{"formula": "HfO2 (P21/c, 298.15 K)", "source": "lab-measured", "standard entropy [J/(mol K)]": 59.31}
{"formula": "MgSiO3 (Pbca, 298.15 K)", "source": "lab-measured", "standard entropy [J/(mol K)]": 66.25}